Silver aluminate (AgAlO2) has a 2.95 eV band gap. For SrAlSiH, the band gap is 0.63 eV. Al23O27N5 is known to have a band gap of around 6.2 eV. TaAl has no band gap: it is a metal. HfNi2Al has a band gap of 0 eV. It is a metal. What is the band gap of vanadium trialuminide? It has none, as it is a metal. Al2O3 (sapphire) possesses a band gap of around 9.0 eV. For calcium gadolinium aluminum oxide (CaGdAlO4), $E_g$ = 4.5 eV. Th3Al2 is a metal, with no band gap. For CuAl, the band gap is zero.